Fe2Mo3O8 possesses a band gap of 1.0 eV. GaFeO3 (E_g = 2.7 eV) is a semiconductor. Y2FeC4 has no band gap: it is a metal. For CeFe9Si4, the band gap is zero. It takes 1.2 eV to lift an electron across the band gap of FeZnMo3O8. For FeP4, the band gap is around 0.32 eV.